BaMn2As2 possesses a gap of about 0.86 eV.

Another example is Zn0.88Mn0.12Te, with a gap of around 2.32 eV.